Bandgap
- Cd0.245Hg0.755Te: 0.14 eV
- Tl2Hg3Te4: 0.9 eV
- SnSe0.9Te0.1: 0.76 eV
- TmTe: 0.3 eV
- K2Cd2Te3: 1.93 eV
- Cu2ZnSiTe4: 1.47 eV